Measured properties

By experiment, one obtains for AlSb (F-43m) a shear modulus of 31.9 GPa.
Measurements on NiO (Fm-3m, at 298 K, from the elastic constants) yield a shear modulus of 90.8 GPa.
By experiment, one obtains for Gd2Zr2O7 (Fd-3m) a shear modulus of 92 GPa.
By experiment, one obtains for MgFe2O4 (Fd-3m) a shear modulus of 80.1 GPa.